Table 9. Band-gap energy of some solids
Material	E_g (eV)
CsPb2Cl1.77Br3.23	3.91
CsSnCl0.3Br2.7	1.87
Pb4SCl6	2.5
Te3Cl2	1.52
CsCdCl3	4.75
RbCl	8.29
Ag6PS5Cl	2.01
Cs2SnCl2.97Br3.03	3.59
KZn2BO3Cl2	6.39
Al2Ag2Bi2S3Cl8	2.2